LaMg has no band gap: it is a metal. What is the band gap of AgMg3? It has none, as it is a metal. Pb3MgNb2O9 is a wide-gap material. Its band gap is approximately 3.41 eV. Mg2Ge ($E_g$ = 0.54 eV) is a semiconductor.